Some typical values of the band gap are 0 eV for Rh2Te, 0.3 eV for silver bismuth ditelluride (AgBiTe2), 2.8 eV for beryllium telluride, 3.68 eV for Zn3Pb3TeV2O14, 2.51 eV for K6CdTe4, 1.53 eV for Cd0.9716Zn0.0284Te, 2.2 eV for cesium hexabromotellurate, 0 eV for rhodium ditelluride, 0.43 eV for Ag8GeTe6 and 1.28 eV for antimony telluroiodide.